How wide is the band gap in Li₂MgSnSe₄? It's approximately 2.62 eV.

Cu2ZnSn0.1Ge0.9S4 is a semiconductor with a band gap of around 2.2 eV.

Another example is Ag₂MnSnS₄, with a band gap of about 2.0 eV.

For Ni₃Sn₂S₂, the band gap is zero.

ZrNi₂Sn has a band gap of 0 eV. It is a metal.

CuInSnSe₄ exhibits a band gap of approximately 0.71 eV.